Some typical values of the energy gap are 0.75 eV for Mg2Ge0.4Si0.6, 0.24 eV for Mg3Sb1.2Bi0.8, 4.76 eV for Zn0.4Mg0.6WO4, 1.68 eV for dimagnesium nickel tetrahydride (Mg2NiH4), 2.0 eV for magnesium germanium diphosphide (MgGeP2) and 0 eV for LaMg2.